For Hf₂Se₃S, Eg = 1.35 eV.

The valence and conduction bands of SrCdSnSe₄ are separated by 1.54 eV.